Some typical values of the gap are 3.0 eV for K4GeP4S12, 3.02 eV for CsGaSnS4, 1.28 eV for Ba2FeBiS5 and 2.77 eV for Sr2CoGe2S6O.